Reported measurements

formula & method & value [at.% Nb] \\
\hline
AlFe (Pm-3m, polycrystal): Solubility limit of Nb in B2 FeAl: approximate Nb content of the B2 phase coexisting with the C14 (Fe,Al)2Nb Laves phase in Fe50Al50-nNbn alloys (n = 3 to 7, Nb added in place of Al), both as cast and after annealing at 1000 C then 400 C & experiment & 3 \\
Hf5Ga3 (P63/mcm, polycrystal): Solubility limit of Nb replacing Hf in Mn5Si3-type Hf5Ga3 at 800 °C: the hexagonal phase persists from 0 up to this Nb content, counted over all atoms with Ga fixed at 37.5 at.% (about Hf3Nb2Ga3) & experiment & 25 \\